| composition | static permittivity, experimental |
|---|---|
| NdAlO3 (R-3c, powder) | 22 |
| LaTiO3 (Pnma, in the basal plane) | 20 |
| CdS (P63mc, along c) | 8.73 |
| KCl (Fm-3m) | 4.84 |
| CdTe (F-43m) | 10.39 |
| LuF3 (Pnma, along b, 295 K) | 9.629 |
| MgAl2O4 (Fd-3m) | 8.75 |
| AgTaO3 (R3c, powder) | 150 |